Band gap
- Cu3YSe3: 0.88 eV
- SrCdSnSe4: 1.54 eV
- Na4SnSe4: 2.17 eV
- Sn4Se3S: 0.94 eV
- TlInGe2Se6: 2.38 eV
- KSmGeSe4: 2.2 eV
- La3Se4Cl: 1.75 eV
- KGaGeSe4: 2.32 eV
- iridium diselenide (IrSe2): 1.0 eV
- nickel phosphorus triselenide: 1.2 eV